Table 6. Band gap of some solids
Material	Eg (eV)
Ce4Se3O4	1.69
Pb2V2Se2O11	2.39
Te2P2O9	4.3
Ag2SO3	3.31
SrSn(PO4)2	3.76
PbVO2(SeO3)F	2.69
CoGa2O4	3.55
CaSnO3	4.4
Y2Ir2O7	0.4
Ce2O3	2.4